| composition | unit cell, lab-measured |
|---|---|
| TbH10C6O11 (P21/c, 296 K) | 9.36 Å³ per atom |
| Fe0.5Rh0.5Si (P213) | a = 4.61 Å |
| Zn0.05Cd0.95Te (F-43m) | a = 6.456 Å |
| NaB5PbO9 (P21/c, 296 K) | 11.02 Å³ per atom |